Laboratory data

In the laboratory, Al4In5GaP10 (F-43m, contactless electroreflectance, 300 K) shows a smallest direct gap of 2.38 eV. In the laboratory, Cu2PbGeS4 (P31, powder, diffuse reflectance) shows a smallest direct gap of 1.78 eV. In the laboratory, SnS (Pnma, alpha-SnS, orthorhombic Pnma, spectroscopic ellipsometry, 27 K) shows a smallest direct gap of 1.39 eV. In the laboratory, CuIn5S8 (Fd-3m, photoresponse edge of a surface barrier, 300 K) shows a smallest direct gap of 1.62 eV. According to lab measurements, CuSCN (R3m, film, rhombohedral beta-CuSCN, UV-vis absorption) has a smallest direct gap of 3.84 eV. In the laboratory, MoSe2 (P63/mmc, optical absorption) shows a smallest direct gap of 1.47 eV. According to lab measurements, Al0.24Ga1.76O3 (C2/m, film, generalized ellipsometry) has a smallest direct gap of 5.23 eV. According to lab measurements, Be0.62Zn0.38Te (F-43m, optical absorption edge, 295 K) has a smallest direct gap of 3.29 eV. According to lab measurements, BaSnO3 (Pm-3m, cubic perovskite, optical transmission) has a smallest direct gap of 3.1 eV. In the laboratory, GeSe (Pnma, nanostructure, optical absorption) shows a smallest direct gap of 1.14 eV. According to lab measurements, GaP0.987Bi0.013 (F-43m, zinc blende, spectroscopic ellipsometry, 300 K) has a smallest direct gap of 2.49 eV. According to lab measurements, CrAgO2 (R-3m, powder, diffuse reflectance) has a smallest direct gap of 2.9 eV. According to lab measurements, NiWO4 (P2/c, nanostructure, UV-Vis-NIR absorbance) has a smallest direct gap of 3.0 eV. In the laboratory, MoWSe4 (P63/mmc, optical absorption at room temperature) shows a smallest direct gap of 1.56 eV. According to lab measurements, Cs2O (R-3m, powder, optical absorption, 4.2 K) has a smallest direct gap of 2.2 eV. According to lab measurements, NdSF (P4/nmm, optical) has a smallest direct gap of 2.68 eV.